Table 1. Forbidden gap of some solids
Material	$E_g$ (eV)
Cu1.93Zn0.98Si1.03Se4	2.22
Ga₂SeTe₂	1.27